Experimental results

By experiment, one obtains for BaAg2SnS4 (I222) a unit cell of a = 6.854 Å, b = 7.127 Å, c = 8.117 Å, 24.78 Å³ per atom.

By experiment, one obtains for Zn2Ge3O8 (P4332) a unit cell of a = 8.213 Å, 10.65 Å³ per atom.

By experiment, one obtains for SrHgGeSe4 (Ama2, 293 K) a unit cell of a = 10.838 Å, b = 10.746 Å, c = 6.638 Å.

By experiment, one obtains for La0.2Pr0.2Nd0.2Sm0.2Tb0.2B6 (Pm-3m, cubic CaB6-type) a unit cell of a = 4.134 Å.

By experiment, one obtains for GeF2 (P212121) a unit cell of a = 4.682 Å, b = 5.158 Å, c = 8.312 Å, 16.73 Å³ per atom.

Measurements on Y0.995Eu0.005OBr (P4/nmm, 300 K) yield a unit cell of c = 8.262 Å.

Measurements on CsScCl3 (P63/mmc) yield a unit cell of a = 7.35 Å, c = 6.045 Å, 28.28 Å³ per atom.

By experiment, one obtains for C10H6Cl2NO (P-1, 174 K) a unit cell of 12.06 Å³ per atom.

Measurements on Fe0.6Ni0.4 (Fm-3m) yield a unit cell of a = 3.596 Å.

By experiment, one obtains for Cs2SrBi2P4O15 (P21/c, 296 K) a unit cell of 15.57 Å³ per atom.

By experiment, one obtains for BiSBr0.3Cl0.7 (Pnma) a unit cell of a = 7.929 Å, b = 4.016 Å, c = 9.886 Å.

By experiment, one obtains for Hf2Al (I4/mcm, polycrystal) a unit cell of a = 6.775 Å.

By experiment, one obtains for FePt (P4/mmm, polycrystal) a unit cell of c = 3.714 Å.

By experiment, one obtains for Co26Fe13Ni11 (Fm-3m) a unit cell of a = 3.575 Å.

Measurements on HoH2ClO2 (P21/m, 140 K) yield a unit cell of 11.86 Å³ per atom.

Measurements on Zr2Co (I4/mcm) yield a unit cell of a = 6.364 Å, c = 5.518 Å, 18.62 Å³ per atom.